| Crystal | Band gap (eV) |
|---|---|
| V2Zn3O8 | 2.96 |
| Ce4Se3O4 | 1.69 |